| Material | $E_g$ (eV) |
|---|---|
| BaCdGeSe4 | 1.77 |
| Ba5(BO3)3F | 5.3 |
| barium metatantalate | 4.1 |
| BTON (BaTaO2N) | 1.8 |
| BaRu4Sb12 | 0 |
| BaZr0.92Fe0.08O3 | 3.2 |
| Ba3Zr2S7 | 1.28 |
| barium silicide | 1.3 |
| Ba0.999Eu0.001ClI | 6.26 |
| BaOs4P12 | 0 |